Values from experiment

| composition | value [cm-1/%], experimental |
|---|---|
| C (P63/mmc, monolayer, graphene monolayer): G+ shift per uniaxial strain (not pressure), transverse contraction set by substrate Poisson ratio 0.33 | -10.8 |